The bandgap of GdRh₃C is 0 eV, as it is metallic.

CrAsRh has no bandgap: it is a metal.

How wide is the bandgap in NaRhO₂? It's 1.8 eV.

RhBi₂ has no bandgap: it is a metal.